Band gap
- NiS2: 0.27 eV
- LiZnPS4: 3.38 eV
- Pb9As4S15: 1.6 eV
- Ga2S3: 2.84 eV
- Ga4Pb4GeS12: 2.35 eV
- CuSnCrS4: 0.9 eV